| Crystal | Band-gap energy (eV) |
|---|---|
| Cu0.2Ag0.8InTe2 | 0.93 |
| In0.82Ga0.18As | 0.54 |
| CsInSe2 | 2.81 |
| CuIn5Se8 | 1.32 |
| Ga0.2In0.8P | 1.54 |
| InMo6Se8 | 0 |